[measured] ZrCo2Sn (Fm-3m): unit cell = a = 6.233 Å, 15.13 Å³ per atom
[measured] C4H5O2N4I (P-1, 150 K): unit cell = 12.10 Å³ per atom
[measured] BaCo0.9Ni0.1S2 (P4/nmm, 300 K): unit cell = a = 4.53 Å, c = 8.934 Å
[measured] MnO2 (P42/mnm): unit cell = a = 4.4 Å, c = 2.87 Å, 9.26 Å³ per atom
[measured] C3F4 (P21/c, 100 K): unit cell = 12.88 Å³ per atom
[measured] K3LuP2O8 (P-3): unit cell = a = 9.601 Å, c = 7.725 Å, 14.68 Å³ per atom
[measured] Ag2HgI4 (I-4, powder): unit cell = c = 12.64 Å
[measured] Na0.3K0.7Ag2PS4 (I-42m, 293 K): unit cell = a = 6.599 Å, c = 8.15 Å
[measured] Sb0.94As1.06 (R3m): unit cell = a = 4.066 Å, c = 10.889 Å
[measured] Ir0.90Sb0.84Se (P213, 300 K): unit cell = a = 6.205 Å
[measured] CaFe0.28Co1.72Ge2 (I4/mmm): unit cell = a = 4.003 Å, c = 10.333 Å
[measured] MnP3O9 (Pccn): unit cell = a = 6.362 Å, b = 10.667 Å, c = 9.703 Å, 12.66 Å³ per atom
[measured] EuC4O4 (I41/amd, powder, SrADC type, tetragonal, 295 K): unit cell = a = 7.217 Å, c = 10.316 Å
[measured] ZrAu3 (Pmmn, polycrystal): unit cell = a = 4.802 Å
[measured] SmMgPt (P-62m): unit cell = a = 7.439 Å, c = 4.098 Å, 21.82 Å³ per atom
[measured] BaLa2ZnO5 (I4/mcm, powder, tetragonal): unit cell = a = 6.91 Å, c = 11.598 Å
[measured] C6H4ClNO2 (P1, 90 K): unit cell = a = 3.678 Å, b = 6.937 Å, c = 7.037 Å
[measured] Ba0.943Sr0.057SO4 (Pnma, 300 K): unit cell = a = 8.865 Å, b = 5.457 Å, c = 7.149 Å
[measured] V2CuO6 (P-1): unit cell = b = 4.86 Å
[measured] YS (Fm-3m): unit cell = a = 5.492 Å
[measured] Ce3TiSb5 (P63/mcm, 295 K): unit cell = a = 9.425 Å
[measured] BaDyFe2O5 (Pmma): unit cell = a = 8.045 Å, b = 3.851 Å, c = 7.547 Å, 12.99 Å³ per atom
[measured] Pr5Co2B6 (R-3m): unit cell = a = 5.457 Å, c = 24.718 Å, 16.35 Å³ per atom
[measured] K4GeP4S12 (C2/c, 293 K): unit cell = 25.91 Å³ per atom